The bandgap is 0 eV for Ge₁₀Lu₅Rh₄ and 3.21 eV for Lu0.5Pr0.5VO4.